Nb3Ag is metallic, so its bandgap is 0 eV. The bandgap of Ag2In2GeSe6 is 1.55 eV. With a bandgap of 1.42 eV, Ag2BaSnSe4 is a semiconductor. For FeAgO2, the bandgap is approximately 1.82 eV.